Band gap
- C5H6IN3O2: 2.53 eV
- LaBrC: 0 eV
- Th2C3: 0 eV
- Sr2CaMoO6: 2.7 eV